| Crystal | Forbidden gap (eV) |
|---|---|
| zinc metal | 0 |
| Zn₄B₆O₁₃ | 5.8 |
| ZnCu1.6Ag0.4SnSe4 | 0.95 |
| CsZnErTe₃ | 2.12 |
| ZnSc₂S₄ | 2.1 |
| zinc germanate | 4.68 |